EuCuBi (P63/mmc, of the Eu moments, down to 2 K, by magnetic susceptibility, on a single crystal, for Eu) | experimental | magnetic order antiferromagnetic
PuB2C (R-3m, down to 2 K, by magnetic susceptibility and heat capacity, on a polycrystal) | experimental | magnetic order none